RbMoO3(IO3)'s band gap is 3.1 eV. CdFe2O4 possesses a band gap of 2.3 eV. Another example is Ba2V2O7, with a band gap of 3.09 eV. With a band gap of about 7.42 eV, CsB3O5 is an insulator.